Some typical values of the bandgap are 0.23 eV for CoSb3, 0 eV for CoNb3S6, 1.36 eV for Li2CoSn3S8, 0 eV for Zr2Co, 0 eV for Ti3Co, 0 eV for CeCo3B2, 0 eV for Y2Co17, 0 eV for BaCo2As2, 0 eV for CeCoSi3 and 0 eV for Ti2Co.